zinc nitride fluoride
Band-gap energy: 2.8 eV

Cu0.7Zn0.3
Band-gap energy: 0 eV

zinc ferrite
Band-gap energy: 1.9 eV

Cd0.9766Zn0.0234Te
Band-gap energy: 1.51 eV

ZnFe4CoO8
Band-gap energy: 1.31 eV

zinc aluminum sulfide (ZnAl2S4)
Band-gap energy: 3.42 eV